It takes approximately 2.5 eV to lift an electron across the bandgap of Ag2CO3. The bandgap in BiSbYO4Cl amounts to about 2.35 eV. Ti4O7 is a narrow-gap material. Its bandgap is 0.25 eV. For Na2IrO3, $E_g$ = 0.42 eV. Gd2Sn2O7 is characterized by a bandgap of approximately 4.9 eV. The bandgap of Ag3AsO4 is around 1.55 eV. The accepted value for the bandgap of AgLu(MoO4)2 is 3.08 eV. The bandgap in Sr2IrO4 amounts to 0.62 eV. Consider Sr2CrNbO6, which has a bandgap of around 2.36 eV. LaNbO4 has a bandgap of approximately 4.35 eV.